The accepted value for the band gap of Cs2Sn0.5Ti0.5Br6 is about 1.82 eV. Cs2SnCl4.86Br1.14 has a 4.03 eV band gap. CsMg0.25W1.75O6 possesses a band gap of about 3.5 eV. C₈Cs is a metallic conductor, and has no band gap. Cesium sodium indium chloride exhibits a band gap of around 4.9 eV. The accepted value for the band gap of CLYB is around 5.7 eV.